KC6 has no energy gap: it is a metal. PrB2Rh2C is metallic, so its energy gap is 0 eV. For Cr7C3, the energy gap is zero. Y2C is a metal (Eg = 0 eV). How wide is the energy gap in Na2HC3N3O3? It's around 5.06 eV. The accepted value for the energy gap of C4H10N2O4 is about 5.1 eV. What is the energy gap of UB2C? It has none, as it is a metal. With an energy gap of approximately 4.32 eV, ZnCN2 is a wide-gap material. ThC2 is metallic, so its energy gap is 0 eV. C (diamond) is an insulator whose energy gap is 5.47 eV.